ZnP₂ (P41212) is known to have a bandgap of 2.21 eV. The bandgap is 2.96 eV in V₂Zn₃O₈, against 2.26 eV in ZnEuGeS₄. Na₂ZnGe₂Se₆ has a wider bandgap (2.36 eV) than ZnGa₆Pb₅S₁₅ (2.32 eV). The valence and conduction bands of K₂Zn₃S₄ are separated by 3.7 eV.